CrSBr (Pmmn, powder, 2 K): Slope of the saturation field (field at which a randomly oriented powder reaches 90% of its saturation magnetization) with hydrostatic pressure up to 1.39 GPa, at 2 K; positive means the field rises on compression | experimental | value 0.49 T/GPa